Pb₂V₂Se₂O₁₁ exhibits a bandgap of around 2.39 eV.

Another example is Li₂BaSiSe₄, with a bandgap of approximately 2.47 eV.

The valence and conduction bands of Cu2.10Zn1.02Ge0.77Si0.20Se4 are separated by 1.41 eV.

YMo₆Se₈ is a metal, with no bandgap.

How wide is the bandgap in ZnSc2S2.8Se1.2? It's 1.83 eV.

The conduction band of Hg0.316Cd0.684Se lies 1.03 eV above its valence band.